compound & method & Ce3+ emission energy [eV] \\
\hline
Y3Al5O12 (Ia-3d, from the absorption and Stokes shift) & experiment & 2.38 \\
SrHfO3 (Pnma, as the absorption less the Stokes shift) & experiment & 3.23 \\
YI3 (R-3, from the absorption and Stokes shift) & experiment & 2.47 \\